Chromium disilicide (CrSi2) is a narrow-gap material. Its bandgap is 0.35 eV.

Zirconium silicon sulfide (ZrSiS) has no bandgap: it is a metal.